According to lab measurements, Sr3Sc2Cu2S2O5 (I4/mmm) has a unit cell of a = 4.076 Å, c = 25.985 Å, 15.42 Å³ per atom.
In the laboratory, CaB2HF9 (P-1, triclinic, 150 K) shows a unit cell of a = 5.183 Å, b = 6.541 Å, c = 9.787 Å.
In the laboratory, RbC2N3 (C2/c) shows a unit cell of 18.52 Å³ per atom.
According to lab measurements, Pr2MoC2 (P42/mnm) has a unit cell of a = 5.813 Å, c = 10.325 Å, 17.44 Å³ per atom.
In the laboratory, ZrTe5 (Cmcm, powder) shows a unit cell of a = 3.96 Å, b = 14.5 Å, c = 13.78 Å.
According to lab measurements, BaTeMo2O9 (P21, 293 K) has a unit cell of 14.02 Å³ per atom.
In the laboratory, Y(Fe2Ge)2 (Pnnm, polycrystal, 1.5 K) shows a unit cell of c = 3.86 Å.
In the laboratory, CeFeGe3 (I4mm) shows a unit cell of a = 4.332 Å, c = 9.955 Å.
In the laboratory, CsCa0.98Tm0.02Cl1.5Br1.5 (Pm-3m) shows a unit cell of a = 5.553 Å.
In the laboratory, NaB6H12N2 (P21/c, 295 K) shows a unit cell of 9.55 Å³ per atom.
According to lab measurements, EuAu3In3 (Pmmn) has a unit cell of b = 7.681 Å.
In the laboratory, As2.04Se2.25S0.71 (P21/c) shows a unit cell of a = 4.268 Å.
In the laboratory, KH13C4N2O2 (P21/c, 153 K) shows a unit cell of 9.78 Å³ per atom.
In the laboratory, Ni2Co(PO4)2 (P21/c, 295 K) shows a unit cell of a = 5.864 Å, c = 10.182 Å.
In the laboratory, Rb3BaBiP4O14 (P21, 273 K) shows a unit cell of 16.76 Å³ per atom.
According to lab measurements, Hg2Os2O7 (Fd-3m, cubic pyrochlore, 300 K) has a unit cell of a = 10.245 Å.
According to lab measurements, MoO3 (P21/c, powder) has a unit cell of b = 7.433 Å, c = 10.648 Å.
In the laboratory, PuI3 (Cmcm, powder) shows a unit cell of c = 9.96 Å.
In the laboratory, Ba6Ho2Ti4O17 (P63/mmc, powder, 12-layer hexagonal perovskite, 300 K) shows a unit cell of a = 5.94 Å.
According to lab measurements, KCuBi2S4 (Cmc21) has a unit cell of a = 4.027 Å, b = 13.77 Å, c = 14.259 Å, 24.71 Å³ per atom.
In the laboratory, CuPd (Pm-3m) shows a unit cell of a = 2.988 Å.
In the laboratory, SrLaI4 (C2/c, 293 K) shows a unit cell of c = 7.423 Å.
According to lab measurements, KZnF3 (Pm-3m) has a unit cell of a = 4.054 Å.
In the laboratory, C7H13N3 (P-1, 213 K) shows a unit cell of 8.21 Å³ per atom.